Experimental results

compound & method & unit cell \\
\hline
Cu3Nb2O8 (P-1, triclinic, Cu3NbTaO8 type, 300 K) & experiment & a = 5.183 Å, b = 5.486 Å, c = 6.014 Å \\
Hf3Ge (P42/n, polycrystal) & experiment & a = 10.925 Å \\